Another example is Ba2CoO2Ag2Se2, with a band gap of around 1.49 eV.

BaBiSe3 is a semiconductor whose band gap is 0.9 eV.

Another example is Ba2PbO4, with a band gap of 1.7 eV.

The band gap of Cu2BaSnSe3S (1.55 eV) is narrower than that of BaZr0.96Fe0.04O3 (3.4 eV).

Ba3GeO exhibits a band gap of 0.58 eV.